Values from experiment

Experiment gives In3GaAs4 (F-43m, 30 nm, 1.8 K) an electron mass of 0.038 m_e.
Experiments find that SrTiO3 (I4/mcm) has an electron mass of 1.5 m_e.
Experiment gives Pb0.84Sn0.16Se (Fm-3m, 4.2 K) an electron mass of 0.004 m_e.
Experiments find that BiTeCl (P63mc, in the basal plane) has an electron mass of 0.2 m_e.
Experiment gives CuInSe2 (I-42d) an electron mass of 0.077 m_e.
Experiment gives Te (P3121, along c) an electron mass of 0.07 m_e.
Experiment gives Cd(GaS2)2 (I-4, in the basal plane, 10 K) an electron mass of 0.19 m_e.
Experiments find that CdSe (P63mc, in the basal plane) has an electron mass of 0.12 m_e.